CrAg(PS3)2 is a semiconductor. Its band gap is 1.32 eV. The band gap in AgTe amounts to 0.73 eV.